Consider Li₂ZrTeO₆, which has a forbidden gap of approximately 4.06 eV. The accepted value for the forbidden gap of dibismuth trimolybdenum dodecaoxide (Bi₂Mo₃O₁₂) is 2.88 eV. Zr₄Rh₂O is a metal, with no forbidden gap. CsLa₂Ti₂NbO₁₀ and yttrium niobate (YNbO₄) have forbidden gaps of 3.85 and 4.4 eV, respectively. The forbidden gap of Cu₂OSeO₃ is about 2.5 eV. Going from Sr₃GeOSe₄ to barium yttrium tantalate (Ba₂YTaO₆), the forbidden gap rises from 3.52 eV to 4.6 eV. For Tb₄Ti(SeO)₄, $E_g$ = 0.33 eV. The valence and conduction bands of sodium metabismuthate (NaBiO₃) are separated by 2.6 eV.